Measurements on Ca5P3O12.89H0.89F0.09Cl0.04 (P63/m, 295 to 1173 K) yield a linear thermal expansion coefficient of 14.4 10⁻⁶/K.
By experiment, one obtains for AuSn4 (Aea2, along c, 298 K) a linear thermal expansion coefficient of 14 10⁻⁶/K.